| Crystal | Band gap (eV) |
|---|---|
| Li₂HfTeO₆ | 3.98 |
| LiCaAlF₆ | 12.65 |
| Li₅AlSe₄ | 3.65 |
| Li₂O₂ | 3.0 |
| Li₂Nd₂Ti₃O₁₀ | 3.65 |
| Li₂W₂O₇ | 4.03 |
| LiZnPS₄ | 3.38 |
| Li₂ZnSnSe₄ | 2.0 |
| Li₃AlP₂ | 2.75 |
| Li | 0 |